Table 7. Gap of some solids
Material	E_g (eV)
PbBiO2Br	2.47
PbBi2Te4	0.2
GdFe2BiO6	1.8
Bi2Fe4O9	2.1
BaBiBS4	2.34
CaMnBi2	0
BaZr0.999Bi0.001O3	4.9
ZnBi12O20	2.69
Rh3Bi14	0
BiBr	0.22